compound	unit cell (measured)
CsAgF3 (I4/mcm)	a = 6.489 Å, c = 8.52 Å, 17.94 Å³ per atom
Re2O7 (P212121)	a = 5.448 Å, b = 12.508 Å, c = 15.196 Å, 14.38 Å³ per atom
AgH4C6NO2 (P21/c, 110 K)	10.17 Å³ per atom
LiFePO4F (P-1, powder)	a = 5.152 Å, b = 5.3 Å, c = 7.26 Å
TaC (Fm-3m)	a = 4.459 Å
Sr2Mn3Bi2O2 (I4/mmm)	a = 4.28 Å
MoCl3 (C2/c)	22.32 Å³ per atom
CsAlAs2O7 (P-1)	a = 6.494 Å, b = 6.709 Å, c = 8.36 Å
As2PdO6 (P-31m, powder, 5 K)	a = 4.817 Å
InCuS2 (P63mc)	a = 3.897 Å, c = 6.441 Å
AgAs3H2O9 (P-1, 293 K)	11.83 Å³ per atom
Ba0.05Pb0.95TiO3 (P4mm)	a = 3.908 Å, c = 4.124 Å
V0.4Cr1.6S3 (R-3, 295 K)	a = 5.919 Å, c = 16.742 Å
SrCaPd2As2 (Pnma, 295 K)	a = 7.325 Å, b = 8.823 Å, c = 16.763 Å
LiGaSi2O6 (C2/c, 298 K)	10.12 Å³ per atom
Ti2P2O9 (P-1)	14.88 Å³ per atom